Take the band gap of Bi4ClI3O4 to be approximately 1.81 eV.

LaI2 is metallic, so its band gap is 0 eV.